Nd4InSbS9
Energy gap: 2.12 eV

Sr2SnS5
Energy gap: 2.38 eV

Mo6S3Br6
Energy gap: 1.64 eV

Li2SnS3
Energy gap: 2.38 eV

La0.92Bi1.08S3
Energy gap: 0.98 eV

Sr2SiS4
Energy gap: 4.35 eV